| Material | $E_g$ (eV) |
|---|---|
| Cu2GeS1.8Se1.2 | 1.43 |
| Li0.9Zn0.1Ge1.9Ga0.1N3 | 3.72 |
| Ge38Sb8I8 | 1.16 |
| EuGePt | 0 |
| Cu2CdGeS0.8Se3.2 | 1.45 |
| Li2BaGeSe4 | 2.4 |
| SrPtGe3 | 0 |
| YbNi2Ge2 | 0 |
| GeS0.15Se0.85 | 1.21 |
| Cu1.96Zn0.99Ge0.28Si0.74Se4 | 1.86 |